Reported measurements

By experiment, one obtains for NaCl (Fm-3m, 298 K) a Grüneisen parameter of 1.6.
Measurements on Ca2.99Mg0.01Fe1.96Al0.04Si3O12 (Ia-3d, 295 K) yield a Grüneisen parameter of 1.2.